Table 8. Bandgap of some solids
Material	Eg (eV)
calcium gadolinium aluminum oxide	4.5
niobium(IV) oxide (NbO₂)	0.88
Bi₂Ga₄O₉	2.75
Bi₄O₇	1.82